Mo6I2S6 has a forbidden gap of 0 eV. It is a metal.

The forbidden gap in KIO3 amounts to around 4.02 eV.

With a forbidden gap of 3.32 eV, Cs2SnI0.43Cl5.57 is a wide-gap material.

For TlPb2Br0.5I4.5, the forbidden gap is 2.39 eV.

How wide is the forbidden gap in Cs3Cu2I5? It's 3.8 eV.

NbI5 has a 1.0 eV forbidden gap.